| Material | Forbidden gap (eV) |
|---|---|
| caesium cadmium chloride | 4.75 |
| CsPbBr2Cl | 2.57 |
| Ca3Fe2Cl2O5 | 2.08 |
| Cs2SnI2Cl2 | 2.62 |
| CsHgNCl2O3 | 3.1 |
| rubidium hexachlorostannate | 4.42 |
| thorium nitride chloride | 3.79 |
| La3WO6Cl3 | 3.84 |
| cuprous tetrachloroaluminate | 4.39 |
| mercuric chloride | 4.4 |